Laboratory data

| compound | Grüneisen parameter, experimental |
|---|---|
| NaI (Fm-3m, 298.15 K) | 1.59 |
| MgSiO3 (Pbca, 295 K) | 1.05 |
| RbI (Fm-3m, 298.15 K) | 1.73 |
| Mg2Ge (Fm-3m, polycrystal, 295 K) | 1.46 |
| Ni (Fm-3m, 298 K) | 1.8 |
| Mg2SiO4 (Fd-3m, 295 K) | 1.25 |
| Si (Fd-3m, 295 K) | 0.466 |
| Cu (Fm-3m, 298 K) | 2.02 |